For Li3Bi, E_g = 0.7 eV. CaMnBi2 is metallic, so its band gap is 0 eV. PbBi2Se4 is a narrow-gap material. Its band gap is 0.32 eV. Ca4Bi6O13 has a 2.82 eV band gap. The accepted value for the band gap of Bi4B2O9 is 3.02 eV. AgBiSe2 is known to have a band gap of approximately 0.6 eV. BiYWO6 (E_g = 2.71 eV) is a semiconductor. Bi2CrO6 has a 2.05 eV band gap. Cs3Sb0.26Bi1.74Cl9 has a wider band gap (2.95 eV) than BiGdO3 (2.25 eV).